| composition | unit cell, experimental |
|---|---|
| CuPN2 (I-42d, powder) | a = 4.503 Å, c = 7.616 Å |
| Ni3In2S2 (R-3m, powder, shandite, rhombohedral, hexagonal setting, 300 K) | a = 5.375 Å, c = 13.564 Å |
| SrAl2B2O7 (R-3c) | a = 4.893 Å, c = 47.78 Å, 13.76 Å³ per atom |
| GaHO2 (Pnma, 293 K) | a = 9.791 Å, b = 2.973 Å, c = 4.517 Å, 8.22 Å³ per atom |
| Mn3Ir0.8Co0.2Si (P213, 10 K) | a = 6.446 Å |
| Fe2TiO5 (Cmcm, pseudobrookite, orthorhombic, Fe/Ti disordered, Cmcm setting) | a = 3.732 Å, b = 9.812 Å |
| BaLa(CoO3)2 (P4/mmm, powder) | a = 3.9 Å, c = 7.716 Å |
| C10H7O (P-1, 293 K) | 10.10 Å³ per atom |
| MoTe2 (P63/mmc, 2H) | a = 3.518 Å, c = 13.974 Å |
| LiAl2Ir (Fm-3m) | a = 6.006 Å, 13.54 Å³ per atom |
| Tl9SmTe6 (I4/m, powder, 295 K) | a = 8.865 Å, c = 13.064 Å |
| YRu4P12 (Im-3) | a = 8.03 Å |
| K0.35Na0.65NbO3 (Pm, 300 K) | a = 7.983 Å |
| ZrNi2 (Fd-3m, polycrystal) | a = 6.902 Å |
| NaMn3CuH24S4O24 (R3c, 130 K) | a = 12.207 Å, c = 25.324 Å, 9.56 Å³ per atom |
| KInSnSe4 (P21/c, 293 K) | 31.94 Å³ per atom |